C (Fd-3m, diamond) by measurement -> bulk modulus 442 GPa
PbRuO3 (Pnma, powder, orthorhombic perovskite Pbnm, 300 K) by measurement -> bulk modulus 190 GPa
NpAs (Fm-3m) by measurement -> bulk modulus 70 GPa
TbH3 (P-3c1) by measurement -> bulk modulus 81 GPa
Zn(CN)2 (Pn-3m, powder) by measurement -> bulk modulus 37 GPa
MgCO3 (R-3c, magnesite) by measurement -> bulk modulus 117 GPa
Mg0.943Fe0.045Al0.023Si0.988O3 (Pnma, doped, orthorhombic perovskite (Pbnm), 300 K) by measurement -> bulk modulus 244 GPa
Mn2SiO4 (Pnma) by measurement -> bulk modulus 129 GPa
FeN (P63/mmc, powder) by measurement -> bulk modulus 198 GPa
CdO (Fm-3m, powder) by measurement -> bulk modulus 150 GPa
MgSiO3 (Pnma) by measurement -> bulk modulus 264 GPa
Gd2O3 (Ia-3, powder) by measurement -> bulk modulus 125 GPa